Reported measurements

formula, source, isomer shift [mm/s]
"LaFe4Sb12 (Im-3, against α-iron at room temperature, at 295 K, by Mössbauer spectroscopy, for Fe)", measured, 0.39
"KFe2As2 (I4/mmm, against α-iron at room temperature, at 296 K, by Mössbauer spectroscopy, on a mosaic of single crystals, for Fe)", measured, 0.31